Mg0.375Mn0.625GeN2 is known to have an energy gap of around 2.7 eV.

Mn2Au is a metallic conductor, and has no energy gap.

What is the energy gap of La2Mn2Se2O3? It is about 1.38 eV.

MnPt is metallic, so its energy gap is 0 eV.

What is the energy gap of LaMnO3? It is about 1.1 eV.

PdMn has an energy gap of 0 eV. It is a metal.